Researchers measured TaSb2 (C2/m, monoclinic NbSb2 type, C2/m setting) and found that its unit cell is a = 10.233 Å, b = 3.649 Å, c = 8.304 Å.

When C9H7I2Mo (P-1, 291 K) is measured, the unit cell is 13.57 Å³ per atom.

Researchers measured LiEu4C3I3N6 (P63/mmc, 293 K) and found that its unit cell is a = 10.658 Å, c = 6.823 Å, 19.74 Å³ per atom.

Researchers measured SrBiIO2 (Cmcm) and found that its unit cell is a = 5.872 Å, b = 13.534 Å, c = 5.736 Å.

When NaYCO3F2 (Pnma) is measured, the unit cell is a = 6.301 Å, b = 6.959 Å, c = 9.17 Å, 12.57 Å³ per atom.

When Li2C6O7N3H3 (P21, 293 K) is measured, the unit cell is 10.73 Å³ per atom.

When BH6N (Pmn21, 200 K) is measured, the unit cell is a = 5.395 Å, b = 4.887 Å, c = 4.986 Å, 8.22 Å³ per atom.

Researchers measured K2In2As3 (P21/c) and found that its unit cell is 28.87 Å³ per atom.